| Material | Bandgap (eV) |
|---|---|
| Ag₂In₂GeSe₆ | 1.55 |
| Cr₃Ge | 0 |
| Na₂ZnGe₂S₆ | 3.25 |
| SrGe₃ | 0 |
| La₄Ge₃S₆O₆ | 3.67 |
| Na₂SrGeS₄ | 3.8 |
| Li0.5Zn0.5Ge1.5Ga0.5N3 | 3.27 |
| TaIrGe | 1.64 |
| Nd₄(GeS₄)₃ | 2.62 |
| CsSn0.28Ge0.72Br3 | 2.3 |